What is the band gap of MnZnTe2? It is 2.0 eV.

PbBi4Te7 has a 0.2 eV band gap.

$E_g$(Cr2Ge2Te6) = 0.6 eV.

Consider Pb0.93Sn0.07Te, which has a band gap of 0.16 eV.

$E_g$(Hg3Te2I2) = 1.93 eV.

The valence and conduction bands of CuGaSe0.75Te1.25 are separated by 1.44 eV.

The accepted value for the band gap of Hg2TeBr3 is 2.03 eV.

The conduction band of Cs2TeI6 lies 1.5 eV above its valence band.

Ge(BiTe2)2 ($E_g$ = 0.2 eV) is a narrow-gap material.

Another example is Ag2Mo3Te3O16, with a band gap of 2.85 eV.